With a band gap of approximately 3.04 eV, NaBi₃O₄Cl₂ is a wide-gap material. For Gd₂TiZnO₆, Eg = 3.8 eV. Bi₂BrIO₂ has a 1.86 eV band gap. Ca₁₂Al₁₄O₃₃ is an insulator whose band gap is about 7.0 eV. For Bi₂O₃ (α), Eg = 2.85 eV. With a band gap of 1.44 eV, K₂Fe₄O₇ is a semiconductor.